SnI2(O3F)2 exhibits a band gap of approximately 4.08 eV. Another example is Sm2Ti2S2O5, with a band gap of 2.0 eV.